Take the gap of LaOMnAs to be 1.07 eV.

The conduction band of La4Ge3S6O6 lies 3.67 eV above its valence band.